Cs3Bi0.96Sb1.04Br9 exhibits an energy gap of 2.47 eV. The energy gap of CoSb₃ is 0.23 eV. SrPt₂Sb₂ is a metallic conductor, and has no energy gap. Sr₃AlSb₃ possesses an energy gap of about 0.7 eV.